The conduction band of Cs2SnCl6 lies about 3.9 eV above its valence band. The conduction band of InTlSnS4 lies about 1.8 eV above its valence band. The accepted value for the forbidden gap of Ba4Ga4SnSe12 is 2.16 eV. Going from KSnAs to Sn2SbS2I3, the forbidden gap rises from 0.65 eV to 1.5 eV. CeIrSn is a metallic conductor, and has no forbidden gap. CsSnI2Br is a semiconductor whose forbidden gap is 1.4 eV. The forbidden gap of ZrNiSn (0.46 eV) is narrower than that of Cs2SnCl5.6Br0.4 (3.87 eV). What is the forbidden gap of Ca3Rh4Sn13? It has none, as it is a metal.